Band gap
- Ca0.98Mg0.02TiO3: 3.44 eV
- Ba2Cd(BO2)6: 4.59 eV
- Sr2Sb2S3O2: 2.44 eV
- Nd4Se3O4: 1.87 eV
- TbTaO4: 4.0 eV
- CeSbSe2O: 0.6 eV